Bandgap
- MgSiN₂: 5.6 eV
- C₃₀H₃₈N₂O₂S₂: 2.52 eV
- CaSnN₂: 2.3 eV
- HfNCl: 3.5 eV